CsMoO3(IO3) (Eg = 3.1 eV) is a wide-gap material. Another example is LiGaO2, with a band gap of about 5.6 eV. Consider CsLa2Ti2NbO10, which has a band gap of around 3.85 eV. It takes 4.9 eV to lift an electron across the band gap of YbNbO4.